MnSb2Se4's band gap is around 0.31 eV.

Consider Ba2As1.25Bi0.75Se5, which has a band gap of approximately 1.37 eV.

What is the band gap of La2SnSe5? It is 1.65 eV.

Another example is HgEuGeSe4, with a band gap of 1.97 eV.

RhSeCl's band gap is 1.4 eV.

For K3Rb3Zn4Sn3Se13, the band gap is 2.6 eV.